Lanthanum digermanide (LaGe₂) has no band gap: it is a metal.

LaFe₂As₂ is a metal ($E_g$ = 0 eV).

LaIrSi has a band gap of 0 eV. It is a metal.

The band gap is 6.0 eV in lanthanum scandium oxide (LaScO₃), against 0.26 eV in La₂CoIrO₆.

B₂LaRh₃ has no band gap: it is a metal.

Take the band gap of Na₂La₂Ti₃O₁₀ to be about 3.5 eV.

How wide is the band gap in La₃WO₆Cl₃? It's approximately 3.84 eV.

La₃SnGa₅O₁₄ is a wide-gap material. Its band gap is around 4.6 eV.

The band gap of La₄Ti₃O₁₂ is 3.9 eV.